Measured properties

- Co (Fm-3m, powder): Moment per Co atom in a powder of L1_0-ordered CoPt, the stack of one Co plane and one Pt plane alternating along [001] (n = 1): value (lab-measured) 1.7 muB
- CoGeO3 (C2/c, 3 K): Size of the ordered moment per Co atom on the Co1 (zigzag chain) site in the zero-field antiferromagnetic state of monoclinic CoGeO3, k = (1,0,0), moments in the ac plane: value (lab-measured) 2.86 muB
- BaYCo2O5 (P4/mmm, powder, 300 K): Ordered moment per Co atom at 300 K, 30 K below the Néel temperature and so not saturated, in the G-type antiferromagnetic state (spins in the ab plane, all Co equivalent, no charge order): value (lab-measured) 2.1 muB
- CrAs (Pnma, powder, 4 K): Ordered Cr moment in helimagnetic CrAs compressed by 0.72 GPa of hydrostatic pressure (not biaxial strain), at 4 K; 1.724 muB at ambient pressure: value (lab-measured) 1.25 muB